{"formula": "PbSe (Fm-3m, powder): Clapeyron slope dT/dP of the boundary between rock-salt PbSe and its orthorhombic high-pressure phase, from onset pressures on compression at 150 K and 298 K only (positive = transition pressure rises with temperature)", "source": "experimental", "value [K/GPa]": 151}
{"formula": "CeAlGe (I41md): Slope of the antiferromagnetic ordering (Néel) temperature of CeAlGe with hydrostatic pressure (not uniaxial stress), up to 2.52 GPa; positive means that TN, 5.1 K at ambient pressure, rises on compression", "source": "experimental", "value [K/GPa]": 0.64}
{"formula": "NbB2 (P6/mmm, polycrystal): Slope of the superconducting transition temperature of NbB2 with pressure, dTc/dP, from the resistive onset (2.3 K at 0.2 GPa), linear up to 34 GPa; negative means Tc falls on compression", "source": "experimental", "value [K/GPa]": -0.012}
{"formula": "HfAlPd2 (Fm-3m, polycrystal): Slope dTc/dp of the superconducting critical temperature (resistive midpoint, 3.55 K at ambient pressure) under quasi-hydrostatic pressure up to 7.49 GPa; negative means Tc falls on compression", "source": "experimental", "value [K/GPa]": -0.13}
{"formula": "TiAu (Pmma, polycrystal): Pressure slope dTN/dP of the antiferromagnetic Néel temperature, from 2.2 to 5.8 GPa of quasi-hydrostatic pressure (positive: TN rises on compression)", "source": "experimental", "value [K/GPa]": 0.55}
{"formula": "Al(FeB)2 (Cmmm): Slope of the ferromagnetic Curie temperature with hydrostatic pressure (not biaxial strain), 0 to 2.24 GPa; negative means compression lowers Tc, here from 275 K to 255 K", "source": "experimental", "value [K/GPa]": -8.9}